TlNi2S2 is a metallic conductor, and has no band gap.

Bi6Tl3 is metallic, so its band gap is 0 eV.